Lutetium dicarbide (LuC2) has a bandgap of 0 eV. It is a metal. Niobium indium carbide is a metal, with no bandgap. Chromium aluminium carbide (Cr2AlC) is a metal (Eg = 0 eV). What is the bandgap of thorium dicarbide (ThC2)? It has none, as it is a metal. Copper(I) thiocyanate is a wide-gap material whose bandgap is 3.5 eV. What is the bandgap of potassium graphitide? It has none, as it is a metal. Triiron carbide has no bandgap: it is a metal. The bandgap in C16H22Cl6F2N2Sn amounts to 4.24 eV. C2ReW is a metallic conductor, and has no bandgap. C8Cs is a metal (Eg = 0 eV).